For CuIn5Se8, the bandgap is about 1.32 eV. What is the bandgap of Ti3Se4? It has none, as it is a metal.